Zn4B6O12Se is a wide-gap material with a band gap of 4.42 eV. Ga0.4In1.6Se3 is a semiconductor. Its band gap is around 2.04 eV. The accepted value for the band gap of BaGa2GeSe6 is around 2.22 eV. Bi2Pd(SeO3)4 possesses a band gap of about 2.06 eV. The band gap of CuGaS1.5Se0.5 is 2.29 eV. IrSe2's band gap is approximately 1.0 eV.